The band gap is 4.48 eV for BaZn(TeO3)Cl2, 9.5 eV for BaMgF4, 1.95 eV for Cu2BaSnS4, 4.0 eV for BaMg3SiN4, 0.16 eV for BaFe2S3, 2.13 eV for Ba5In4Te4S7, 0 eV for BaFe4As12, 1.7 eV for Ba2PbO4, 1.49 eV for Ba2CoO2Ag2Se2 and 3.34 eV for Ba1.25Sr0.75ZnWO6.